Laboratory data

| compound | ordered moment [μB], experimental |
|---|---|
| Y2Ru2O7 (Fd-3m, powder, cubic pyrochlore, for Ru) | 1.4 |
| CuCr2O4 (I41/amd, the total of its ferrimagnetic and antiferromagnetic components, at 2 K, by neutron diffraction, on a powder, for Cr) | 2.6 |
| LaFeAsO (Cmme, orthorhombic, low-temperature, for Fe) | 0.6 |
| NdB6 (Pm-3m, roughly, for Nd) | 1.7 |
| Ce3TiSb5 (P63/mcm, powder, for Ce, 1.5 K) | 2.1 |
| Ba2FeMoO6 (Fm-3m, roughly, antiparallel to the iron moments, at 10 K, by neutron diffraction, on a powder, for Mo) | 0.58 |
| MnAs (P63/mmc, for Mn, 4 K) | 3.3 |
| Tl2Mn2O7 (Fd-3m, polycrystal, for Mn, 50 K) | 2.5 |